For K(NiSe)₂, the bandgap is zero. Ni₃CuN is a metallic conductor, and has no bandgap. NiBr₂ is characterized by a bandgap of approximately 3.5 eV. BaNi₂As₂ has a bandgap of 0 eV. It is a metal. The bandgap of NiGa₂S₄ is 1.5 eV. The accepted value for the bandgap of NiMoO₄ (C2/m) is around 2.2 eV. The bandgap of HoNiSb is about 0.15 eV. SrNi₂P₂ is a metal, with no bandgap. How wide is the bandgap in Mg₂NiH₄? It's about 1.68 eV. The bandgap of Ne is 21.58 eV.